Values from experiment

- La2MgTi0.998Mn0.002O6 (P21/c): unit cell (experimental) a = 5.558 Å, b = 5.559 Å
- Fe4Co3Ni3 (Fm-3m): unit cell (experimental) a = 3.591 Å